Gap
- HgIn₂Se₄: 1.45 eV
- La₃Se₄: 0 eV